Values from experiment

SnSSe (P-3m1) by measurement -> unit cell c = 6.04 Å
C10H14B2CdCl4N2O4 (P-1, 173 K) by measurement -> unit cell 11.19 Å³ per atom
Bi2Ir2O7 (Fd-3m, powder, pyrochlore) by measurement -> unit cell a = 10.331 Å
KIO2F2 (Pca21) by measurement -> unit cell b = 5.979 Å
CuPC2O6 (Pbca) by measurement -> unit cell a = 8.61 Å, b = 9.892 Å, c = 11.731 Å, 12.49 Å³ per atom
RbLi7Ge8 (P63mc) by measurement -> unit cell a = 9.895 Å, c = 16.269 Å, 21.55 Å³ per atom
Nb0.9725Zr0.0275 (Im-3m) by measurement -> unit cell a = 3.308 Å
Mn5Si3 (P63/mcm, hexagonal D8_8, 300 K) by measurement -> unit cell a = 6.91 Å, c = 4.81 Å
CdCO3 (R-3c, powder) by measurement -> unit cell a = 4.92 Å, c = 16.296 Å
Th2Ga (I4/mcm) by measurement -> unit cell a = 7.481 Å, c = 5.95 Å, 27.75 Å³ per atom
Ba2Li3TaN4 (C2/c, 298 K) by measurement -> unit cell a = 11.294 Å, b = 5.678 Å, c = 11.35 Å
DyCuAs2 (P4/nmm, powder) by measurement -> unit cell c = 9.847 Å
YTiSi (P4/nmm, powder) by measurement -> unit cell a = 4.029 Å
K2PdBr1.52Cl2.48 (P4/mmm, 290 K) by measurement -> unit cell a = 7.211 Å, c = 4.201 Å
Sn0.98Fe0.02O2 (P42/mnm) by measurement -> unit cell a = 4.75 Å, c = 3.18 Å
Te3Cl2 (P21/c) by measurement -> unit cell 30.26 Å³ per atom